Going from Ba3In2O5Cu2S1.5Se0.5 to Rb2Cd(SeO3)2, the gap rises from 1.65 eV to 4.75 eV.